Values from experiment

composition	value (measured) [meV per at% Sb]
GaAs (F-43m, film): Approximate decrease of the GaAs band gap per at% of Sb replacing As, for layers with up to 1.84% Sb (positive means the gap shrinks)	17